Bandgap
- LiRh: 0 eV
- RhBe2: 0 eV
- CuRh2S4: 0 eV
- NpRh2Sn: 0 eV
- TiRh3: 0 eV
- InRh2U2: 0 eV
- U2RhIn8: 0 eV
- LiGa2Rh: 0 eV
- Y2Rh3Sn5: 0 eV
- CeRhAl4Si2: 0 eV